Laboratory data

[experimental] C10H20CaN2O8S2 (P-1, 293 K): unit cell = 9.52 Å³ per atom
[experimental] UTlB5O11F (P1, 103 K): unit cell = 12.98 Å³ per atom
[experimental] C8H8O3 (Cc, 298 K): unit cell = 9.93 Å³ per atom
[experimental] GdAgZnP2 (P-3m1): unit cell = a = 4.123 Å, c = 6.685 Å
[experimental] MnH5C3O3 (P21/c, 120 K): unit cell = 9.61 Å³ per atom
[experimental] GdAgSe2 (I41md): unit cell = c = 12.45 Å
[experimental] Ba2YInSe5 (Cmc21, 153 K): unit cell = a = 4.252 Å, b = 18.74 Å, c = 13.271 Å, 29.37 Å³ per atom
[experimental] Hf2SeB (P63/mmc): unit cell = c = 12.478 Å
[experimental] TiSe (Pnma): unit cell = a = 6.462 Å, b = 3.494 Å, c = 6.222 Å, 17.56 Å³ per atom
[experimental] LuV6Sn6 (P6/mmm, 295 K): unit cell = a = 5.498 Å, c = 9.185 Å
[experimental] C7H7MnN7O (Cc, 100 K): unit cell = 11.00 Å³ per atom
[experimental] TiNi (Pm-3m): unit cell = a = 3.015 Å
[experimental] Zn2NiP2H8O12 (Pnma, 293 K): unit cell = a = 10.562 Å, b = 18.224 Å, c = 5.013 Å, 9.65 Å³ per atom
[experimental] Na2Al2B2O7 (P-31c): unit cell = a = 4.811 Å, c = 15.278 Å, 11.78 Å³ per atom
[experimental] Ce3ZrSb5 (P63/mcm, 295 K): unit cell = a = 9.494 Å
[experimental] Sr2NiO2.94F (I4/mmm, 5 K): unit cell = a = 3.771 Å, c = 13.062 Å
[experimental] ErCrO3 (Pnma, powder): unit cell = a = 5.503 Å, b = 7.504 Å, c = 5.214 Å
[experimental] NaDyNiWO6 (P21, 300 K): unit cell = 11.36 Å³ per atom
[experimental] Sr2MnO2Cl2 (I4/mmm, powder, 150 K): unit cell = a = 4.092 Å, c = 14.938 Å
[experimental] K1.8Rb0.2PdC2 (P-3m1, 295 K): unit cell = a = 5.132 Å, c = 5.286 Å
[experimental] Ba4Sm4Zn3PtO15 (P63mc): unit cell = a = 11.657 Å, c = 6.789 Å, 14.79 Å³ per atom
[experimental] Ni5SnB2O10 (Pnma): unit cell = a = 9.302 Å, b = 6.089 Å, c = 12.28 Å, 9.66 Å³ per atom
[experimental] LaPO4 (P21/c): unit cell = b = 7.071 Å
[experimental] Sr0.8Ca0.2RuO3 (Pnma): unit cell = a = 5.526 Å, b = 7.825 Å, c = 5.542 Å